For ZnCu1.6Ag0.4SnSe4, E_g = 0.95 eV.

Take the band gap of MnSe to be about 2.5 eV.

The band gap is 1.38 eV in Tb4O4Se3, against 0.6 eV in AgBiSe2.